Measured properties

| formula | unit cell, measured |
|---|---|
| PrCuSe2 (P21/c, 153 K) | a = 6.74 Å, b = 7.48 Å, c = 7.14 Å |
| Ti5O9 (P-1) | 10.6 Å³ per atom |
| Mo0.91W0.09Te2 (Pmn21, orthorhombic Td) | a = 6.31 Å, b = 3.47 Å, c = 13.89 Å |
| C4HCl2NO3 (P21/c, 293 K) | a = 10.23 Å, b = 5.25 Å, c = 12.28 Å |
| C3H9BPF3 (P21/m, 100 K) | 9.6 Å³ per atom |
| CrTe0.95Sb0.05 (P63/mmc) | a = 3.98 Å, c = 6.18 Å |
| CaH2 (Pnma, 293 K) | a = 6 Å, b = 3.6 Å, c = 6.81 Å, 12.2 Å³ per atom |
| Mn4Nb2O9 (P-3c1) | a = 5.18 Å, c = 14.17 Å, 11.0 Å³ per atom |
| Al3Pd5 (Pbam) | a = 5.35 Å, b = 10.41 Å, c = 4.03 Å |
| BaC4O6N8H10 (P-1, 153 K) | 10.2 Å³ per atom |
| Rb2Hg2PdBr8 (C2/m) | b = 7.1 Å |
| La2O2Fe2OS2 (I4/mmm, powder, anti-Sr2MnO2Mn2Sb2 type, tetragonal, 300 K) | a = 4.04 Å, c = 17.88 Å |
| Ba2La2Co(TeO6)2 (R-3, powder, 295 K) | c = 27.59 Å |
| HfSn2 (P6422) | a = 5.49 Å, c = 7.62 Å |
| K3HoV2O8 (P-3m1, 293 K) | a = 5.85 Å, c = 7.57 Å, 16.0 Å³ per atom |
| C50H48N6O2 (P-1, 100 K) | a = 10.01 Å, b = 10.01 Å, c = 11.65 Å |
| MnCo2O4 (Fd-3m) | a = 8.31 Å |
| LiFeBr4 (P21/c, powder) | a = 7.48 Å, b = 6.8 Å, c = 13.61 Å |
| BaMg(CO3)2 (R-3m) | a = 5.02 Å, c = 16.75 Å |
| C5H8ON2SIBr (P-1, 294 K) | 13.4 Å³ per atom |
| Fe3.231Co0.069Ge (P63/mmc) | a = 5.18 Å, c = 4.22 Å |
| TlCu4S3 (P4/mmm, powder, 4 K) | c = 9.29 Å |
| CsVI3 (P63/mmc) | a = 8.12 Å, c = 6.77 Å, 38.7 Å³ per atom |
| SrZrSi2O7 (P21/c, 295 K) | 13.3 Å³ per atom |
| Pr2SiO5 (P21/c) | a = 9.25 Å, b = 7.3 Å, c = 6.93 Å |
| HfSiS (P4/nmm, tetragonal PbFCl type) | a = 3.52 Å, c = 8 Å |
| C7H15N3O6 (P1, 105 K) | 8.5 Å³ per atom |
| RbCN5H (P21/c, 100 K) | 13.0 Å³ per atom |
| ThOs2.04Si0.96C (Cmcm) | a = 3.96 Å, b = 11.15 Å, c = 7.17 Å |
| Ba3YB9O18 (P63/m, 293 K) | a = 7.18 Å, c = 16.97 Å, 12.2 Å³ per atom |
| H12PtC5I2N2 (P21/c, 292 K) | 12.3 Å³ per atom |
| CuCrO2 (R-3m, delafossite, hexagonal setting, 300 K) | a = 2.98 Å, c = 17.11 Å |